Values from experiment

Experiments find that LaFeSi (P4/nmm, powder) has a work function of 3.2 eV.
Experiments find that CsPbCl3 (Pnma, film) has a work function of 4.58 eV.
Experiments find that MoTe2 (P21/m, film, 35.1 nm, (001) face, 1T' (monoclinic)) has a work function of 4.43 eV.
Experiment gives MoS2 (P63/mmc, monolayer, 2H monolayer, 300 K) a work function of 4.56 eV.
Experiment gives Au (Fm-3m, surface, (100) face, fcc) a work function of 5.29 eV.
Experiment gives Co (P63/mmc, surface, hcp) a work function of 4.92 eV.
Experiments find that SrTi0.99Nb0.01O3 (Pm-3m, surface, (111) face, cubic perovskite) has a work function of 4.46 eV.
Experiment gives CeB6 (Pm-3m, (001) face) a work function of 2.6 eV.
Experiments find that NiO (Fm-3m, film, rock salt) has a work function of 5.15 eV.
Experiments find that Al (Fm-3m, film) has a work function of 4.09 eV.
Experiments find that Nb (Im-3m, surface, polycrystalline metal) has a work function of 4.2 eV.
Experiments find that SrTiO3 (Pm-3m, (100) face) has a work function of 4.2 eV.
Experiment gives Ni (Fm-3m, (110) face) a work function of 4.55 eV.
Experiments find that Ag (Fm-3m, surface, (111) face, fcc, 295 K) has a work function of 4.62 eV.
Experiments find that Rb (Im-3m) has a work function of 2.16 eV.
Experiment gives Bi2Te3 (R-3m) a work function of 5.3 eV.